Silver aluminum disulfide (AgAlS2) exhibits an energy gap of 3.13 eV. Eg(RuS1.96) = 1.38 eV. What is the energy gap of HgBi2S4? It is 1.41 eV. Take the energy gap of palladium phosphide sulfide to be about 1.4 eV.